- Si(Bi3O5)4 (I23, drift, 300 K): electron mobility (measured) 3.4 cm²/(V s)
- Hg0.801Cd0.199Te (F-43m, 4.9e+16 carriers per cm³, Hall, 296 K): electron mobility (measured) 12100 cm²/(V s)
- FeCuS2 (I-42d, polycrystal, 98% dense, 1.8e+19 carriers per cm³, Hall, 295 K): electron mobility (measured) 10 cm²/(V s)
- In0.93Ga0.07As (F-43m, Hall, 300 K): electron mobility (measured) 11000 cm²/(V s)
- InP (F-43m, 300 K): electron mobility (measured) 5400 cm²/(V s)
- Al0.6Ga0.4N (P63mc, 120 nm, 3.1e+19 carriers per cm³, Hall, 295 K): electron mobility (measured) 27 cm²/(V s)
- Mg2Ge (Fm-3m, Hall, 300 K): electron mobility (measured) 530 cm²/(V s)
- GaSb (F-43m, 295 K): electron mobility (measured) 5000 cm²/(V s)